Band-gap energy
- Se (hexagonal): 1.8 eV
- Sr3Sc2Ag2Se2O5: 2.4 eV